With a forbidden gap of approximately 0.7 eV, Si0.046Ge0.945Sn0.009 is a semiconductor. How wide is the forbidden gap in CuY3GeS7? It's 2.12 eV. SrGe3 has a forbidden gap of 0 eV. It is a metal. With a forbidden gap of around 2.12 eV, Ag2BaGeS4 is a semiconductor. Tl2Ge2Se5 exhibits a forbidden gap of around 2.0 eV. Eg(Na4MgGe2Se6) = 2.53 eV.